| Material | Band gap (eV) |
|---|---|
| Cs3Bi0.8Sb1.2Br9 | 2.45 |
| Bi(SbTe2)3 | 0.17 |
| CuBiSCl2 | 1.44 |
| CaBi3 | 0 |
| Bi0.5Na0.5TiO3 | 3.3 |
| Bi7O5F11 | 4.05 |